ZnS0.5Te0.5 ($E_g$ = 2.36 eV) is a semiconductor. Sr2Ni0.6Zn0.4TeO6 ($E_g$ = 3.8 eV) is a wide-gap material. PbGd2Te4 ($E_g$ = 0.46 eV) is a narrow-gap material. How wide is the band gap in Cu0.75Ag0.2InTe2? It's 0.93 eV. Cs2TeBr4I2 has a 1.73 eV band gap. For GaSe0.7Te0.3, $E_g$ = 1.79 eV.